HgGa₂Se₄
Band gap: 1.95 eV

Ag₂HgSnS₄
Band gap: 1.38 eV

In0.8Ga1.2HgSe4
Band gap: 1.89 eV

HgO
Band gap: 2.2 eV